| Compound | E_g (eV) |
|---|---|
| YbCuGe | 0 |
| Cu0.8Ni0.2 | 0 |
| SrNdCuS₃ | 1.94 |
| Ti0.995Cu0.005O2 | 3.17 |
| Cu₂BaSnSe₃S | 1.55 |
| CuTaO₃ | 2.23 |